Values from experiment

C13H9 (P21/c, 113 K) | experimental | unit cell 9.38 Å³ per atom
C14H18Br2N2Pd (P-1, 100 K) | experimental | unit cell a = 7.746 Å, b = 7.879 Å, c = 7.913 Å